Eg(Nd2S3) = 2.65 eV. The accepted value for the bandgap of LiLa3SnS7 is approximately 2.4 eV. CuSnCrS4 exhibits a bandgap of around 0.9 eV. Er2Ti2S2O5 and CuGaS2 have bandgaps of 1.94 and 2.43 eV, respectively. For Cr5Ru3, the bandgap is zero. Ru2Y is a metallic conductor, and has no bandgap. B4Ru4Y is metallic, so its bandgap is 0 eV. RuAsS possesses a bandgap of 1.2 eV. For Li2RuO3, the bandgap is around 0.11 eV.